Pa has a band gap of 0 eV. It is a metal.

BaTi(PO4)2 is a wide-gap material whose band gap is 3.8 eV.

GeP's band gap is 0.9 eV.

CoP3 is a narrow-gap material whose band gap is 0.43 eV.

Take the band gap of RuP4 to be 0.38 eV.

KSbP2S6 is a semiconductor with a band gap of approximately 2.9 eV.

SrPd2P2 has a band gap of 0 eV. It is a metal.

With a band gap of about 4.18 eV, ScV0.2P0.8O4 is a wide-gap material.

Ca2P2O7 (Eg = 8.3 eV) is an insulator.

For WP, the band gap is zero.